Reported measurements

composition, source, transition pressure [GPa]
LaVO4 (P21/c), lab-measured, 12
"GaP (F-43m, roughly, to GaP-II, a distorted rock-salt structure)", lab-measured, 22
"Cs (Im-3m, to face-centred cubic Cs-II)", lab-measured, 2.4
"TaInO4 (P2/c, at room temperature, by x-ray diffraction, on a powder, to another monoclinic phase of space group P2/c)", lab-measured, 13